AuAl
Bandgap: 0 eV

AlSnBO4
Bandgap: 3.73 eV